RbHfCuS₃ is a semiconductor with a bandgap of approximately 1.7 eV.

Neodymium hafnium oxide is a wide-gap material with a bandgap of 5.0 eV.

For HfNi₂Sn, the bandgap is zero.

Hafnium diboride (HfB₂) is a metallic conductor, and has no bandgap.

$E_g$(AgH₃C₄IN) = 2.92 eV.

The bandgap of C₃₀H₃₈N₂O₂S₂ is 2.52 eV.